Measured properties

Q: What unit cell has been measured for Co2TiSi (Fm-3m, L2_1 Heusler, 300 K)?
A: a = 5.733 Å.

Task: give the experimental result for DyTl (Pm-3m).
Answer: unit cell a = 3.743 Å, 26.22 Å³ per atom

Task: give the experimental result for Ce3B2Cl3O6 (P63/m).
Answer: unit cell a = 9.201 Å, c = 5.808 Å, 15.21 Å³ per atom

Task: give the experimental result for Mn0.9Pd0.1CoGe (P63/mmc, 295 K).
Answer: unit cell a = 4.081 Å, c = 5.286 Å

Q: What unit cell has been measured for Na7Au5S6 (Pbcn)?
A: a = 10.424 Å, b = 7.024 Å, c = 22.27 Å, 22.65 Å³ per atom.

Task: give the experimental result for TmFeO3 (Pnma).
Answer: unit cell a = 5.576 Å, b = 7.584 Å, c = 5.251 Å, 11.10 Å³ per atom

Task: give the experimental result for C12H4I4O2S4 (P-1, 300 K).
Answer: unit cell a = 7.1 Å, b = 7.729 Å, c = 9.751 Å

Task: give the experimental result for Ti1.98Al0.02O3 (R-3c).
Answer: unit cell a = 5.153 Å, c = 13.609 Å

Q: What unit cell has been measured for Nd3Cu4P4O2 (I4/mmm)?
A: a = 3.964 Å, c = 26.551 Å.

Task: give the experimental result for TlF3 (Pnma).
Answer: unit cell a = 5.825 Å, b = 7.024 Å, c = 4.851 Å, 12.40 Å³ per atom

Task: give the experimental result for Cs5P5Se12 (P-4, 292 K).
Answer: unit cell a = 13.968 Å, c = 7.546 Å, 33.46 Å³ per atom

Task: give the experimental result for Zr0.95Ce0.05SiO4 (I41/amd).
Answer: unit cell a = 6.633 Å, c = 6.013 Å

Q: What unit cell has been measured for ErNi2B2C (I4/mmm)?
A: a = 3.509 Å, c = 10.582 Å.

Q: What unit cell has been measured for Cu3B7BrO13 (F-43c)?
A: a = 11.955 Å, 8.90 Å³ per atom.

Task: give the experimental result for MgGaMo4O7 (Imma).
Answer: unit cell a = 5.712 Å, b = 6.016 Å, c = 16.606 Å, 10.97 Å³ per atom

Q: What unit cell has been measured for Ba2Ge (Pnma)?
A: a = 8.38 Å, b = 5.48 Å, c = 10.04 Å.